For NpNiSi₂, the gap is zero.

For Ti₃SiC₂, the gap is zero.